Measured properties

Cr0.4Te0.6 (P-31c, 298.15 K) by measurement -> standard entropy 41.73 J/(mol K)